Y3Fe5O12
Band gap: 2.8 eV

AgIn0.95Sn0.05O2
Band gap: 2.05 eV

Fe1.4Ga0.6O3
Band gap: 2.46 eV

Zn(IO3)2
Band gap: 3.9 eV

Mg2SiO4
Band gap: 8.7 eV

B2O3
Band gap: 9.0 eV